| formula | nanoindentation hardness [GPa], experimental |
|---|---|
| BaNb2Bi2O9 (I4/mmm, polycrystal, 96% dense) | 9.19 |
| LiTaO3 (R3c) | 9.7 |
| ZnGeP2 (I-42d) | 11.5 |
| Fe2MoB4 (Immm, polycrystal, load 0.25 N) | 20.4 |
| Nb1.08Mn1.92 (P63/mmc, load 0.1 N) | 7.11 |
| B4C (R-3m, polycrystal, 99% dense, load 0.0095 N) | 41.1 |
| Ti0.92Al1.08 (P4/mmm) | 3.46 |
| Ni0.4Fe0.4Cr0.2 (Fm-3m) | 1.91 |